SrAuSi3 is a metal, with no bandgap. BaYSi4N7 is a wide-gap material whose bandgap is 4.9 eV. The valence and conduction bands of trisilicon tetranitride (Si3N4) are separated by 5.05 eV. The accepted value for the bandgap of chromium silicon tritelluride (CrSiTe3) is around 0.4 eV.